For Eu₂MnGe₂S₆O, E_g = 2.34 eV.

Eu₂SiO₄ is a semiconductor with a band gap of 2.5 eV.

The band gap of EuCdGeS₄ is around 2.5 eV.

CsEuCl₃ possesses a band gap of 2.91 eV.